Table 8. Band gap of some solids
Material	Eg (eV)
GaSb	0.7
Ga2Se3 (sphalerite)	1.98
(Al0.17Ga0.83)2O3	4.98
MgGa2Se4 (I-4)	2.96